For zirconium nitride (ZrN), the band gap is zero. For hafnium(IV) nitride, the band gap is 1.8 eV. Ba₃N has no band gap: it is a metal. Trilithium nitride (Li₃N) is a semiconductor with a band gap of 2.2 eV. Another example is MnZn(GeN₂)₂, with a band gap of around 2.6 eV. VN0.80 has a band gap of 0 eV. It is a metal. The band gap in SrSi₂O₂N₂ amounts to around 5.88 eV. Zinc carbodiimide (ZnCN₂) is characterized by a band gap of around 4.32 eV. For Rb₂HC₃N₃O₃, $E_g$ = 4.96 eV. LiSi₂N₃ has a 6.4 eV band gap.